SmCd (Pm-3m) by measurement -> unit cell a = 3.77 Å, 26.8 Å³ per atom
RbCaCO3F (P-62m, 293 K) by measurement -> unit cell a = 9.2 Å, c = 4.45 Å, 15.5 Å³ per atom
Ti2Cu3 (P4/nmm) by measurement -> unit cell a = 3.13 Å, c = 13.95 Å, 13.7 Å³ per atom
LiNbO2 (P63/mmc) by measurement -> unit cell a = 2.92 Å, c = 10.46 Å, 9.7 Å³ per atom
LuNi2 (Fd-3m) by measurement -> unit cell a = 7.08 Å, 14.8 Å³ per atom
USn3 (Pm-3m) by measurement -> unit cell a = 4.63 Å, 24.7 Å³ per atom
SmOsPO (P4/nmm) by measurement -> unit cell a = 4 Å, c = 8.07 Å
Lu2CdS4 (Fd-3m) by measurement -> unit cell a = 10.95 Å, 23.4 Å³ per atom
Fe3Pd (Pm-3m) by measurement -> unit cell a = 3.82 Å, 13.9 Å³ per atom
C3Cl5 (P21/c, 193 K) by measurement -> unit cell 20.7 Å³ per atom
K2NaInAs2 (Ibam) by measurement -> unit cell a = 6.77 Å, b = 15.29 Å, c = 6.78 Å, 29.3 Å³ per atom
Mg1.93H0.28Si0.98O4 (Fd-3m, doped, cubic spinel, 100 K) by measurement -> unit cell a = 8.08 Å
La3GaBr3 (Pm-3m) by measurement -> unit cell a = 6.08 Å, 32.0 Å³ per atom
Ni3(PO4)2 (P21/c, powder) by measurement -> unit cell a = 5.83 Å, b = 4.7 Å, c = 10.11 Å
C28H32CdO9 (C2, 295 K) by measurement -> unit cell a = 29 Å, b = 5.76 Å, c = 8.16 Å
Zn0.848Mg0.152O (P63mc) by measurement -> unit cell a = 3.25 Å, c = 5.19 Å
CoHg(SeCN)4 (I-4) by measurement -> unit cell c = 4.62 Å
NaSnPHO4F (Pnma) by measurement -> unit cell a = 4.81 Å, b = 5.21 Å, c = 18.85 Å, 13.1 Å³ per atom
SnS0.06Se0.94 (Pnma) by measurement -> unit cell a = 11.5 Å, b = 4.15 Å, c = 4.44 Å
C6H9O3N7 (P-1, 295 K) by measurement -> unit cell 9.8 Å³ per atom
MnBi0.61Sb1.39Te4 (R-3m) by measurement -> unit cell a = 4.27 Å, c = 40.92 Å
CsSn2Br5 (I4/mcm) by measurement -> unit cell a = 8.48 Å, c = 15.28 Å, 34.4 Å³ per atom
Co3Sn0.2In1.8S2 (R-3m) by measurement -> unit cell a = 5.32 Å, c = 13.64 Å
MnSbS2Br (C2/m) by measurement -> unit cell 23.4 Å³ per atom
K2MgFeC6N6 (P21/c, 298 K) by measurement -> unit cell 16.0 Å³ per atom
CaIr0.3Pt0.7O3 (Cmcm) by measurement -> unit cell a = 3.13 Å, b = 9.91 Å, c = 7.33 Å
Pb0.884Cd0.116Te (Fm-3m, rock salt solid solution, 15 K) by measurement -> unit cell a = 6.38 Å
LaCoGe3 (I4mm, powder, tetragonal BaNiSn3 type, 300 K) by measurement -> unit cell a = 4.35 Å, c = 9.87 Å
Li2V6O13 (C2/m, 293 K) by measurement -> unit cell a = 11.86 Å, b = 3.66 Å, c = 10.91 Å
H5C4SIN2 (Pbca, 100 K) by measurement -> unit cell a = 9.15 Å, b = 13.48 Å, c = 11.81 Å, 14.0 Å³ per atom
Th2N2Sb (I4/mmm) by measurement -> unit cell a = 4.05 Å, c = 13.57 Å
Cr2P2O7 (C2/c, 140 K) by measurement -> unit cell 11.8 Å³ per atom